Take the band gap of CH4N2O to be approximately 6.18 eV. C30H38N2O2S2 (Eg = 2.52 eV) is a semiconductor. CuTaN2 and C24H66N6O3Bi3I17 have band gaps of 1.5 and 1.59 eV, respectively. Another example is LiMgN, with a band gap of around 3.3 eV. The conduction band of LaN5Si3 lies around 4.5 eV above its valence band. For Sr3SbN, Eg = 1.15 eV. What is the band gap of NbN0.8? It has none, as it is a metal. ZrN is a metal, with no band gap. For Sr3BiN, Eg = 0.89 eV.